Laboratory data

formula, source, band gap [eV]
"Ni0.952Nb0.048O (R-3m, film, optical transmittance)", measured, 3.7
"MnSe (F-43m, film)", measured, 3.4
"La3GaS5O (Pnma, diffuse reflectance)", measured, 2.3
"SnZrSe3 (Pnma, orthorhombic needle-like phase, spectroscopic ellipsometry, 300 K)", measured, 1.0
"PbCrO4 (P21/c, monazite, monoclinic P21/n, optical absorption)", measured, 2.3
"CdGa4Sb4Te (F-43m, handbook value, 300 K)", measured, 0.8
"Na2SrGeS4 (R3c, powder, optical absorption edge)", measured, 3.8
"CrFe(BiO3)2 (R3c, optical transmission)", measured, 2.7
"SnO2 (P42/mnm, film, transmittance)", measured, 3.69
"Zn0.933Cu0.067O (P63mc, film, optical transmittance)", measured, 3.02
"Mn2Ga2S5 (P-3m1, powder, diffuse reflectance)", measured, 1.58
"Ba2AsSbSe5 (P21, powder, monoclinic Ba2As2Se5 type, diffuse reflectance)", measured, 1.43